{"formula": "Na5P3O10 (C2/c)", "source": "experimental", "unit cell": "13.08 Å³ per atom"}